The band gap in BaIrO3 amounts to 0.15 eV. Ba0.6Sr0.4TiO3 is known to have a band gap of around 3.1 eV. Take the band gap of BaNbO(IO3)5 to be about 3.64 eV. What is the band gap of BaFe2As2? It has none, as it is a metal. The accepted value for the band gap of BaS is 3.8 eV. Ba2La2Zn(WO6)2 is known to have a band gap of 3.75 eV. Ba0.35Sr0.65Si2 exhibits a band gap of 1.15 eV. BaFe2S3 has a band gap of approximately 0.16 eV. BaZr0.999Bi0.001O3 is a wide-gap material with a band gap of around 4.9 eV. For BaZnGeSe4, the band gap is around 2.46 eV.